Forbidden gap
- Tl3AsSe3: 1.3 eV
- PbTe0.6Se0.35S0.05: 0.31 eV